LaTaO2N ($E_g$ = 1.9 eV) is a semiconductor.

It takes 1.15 eV to lift an electron across the band gap of Sr3SbN.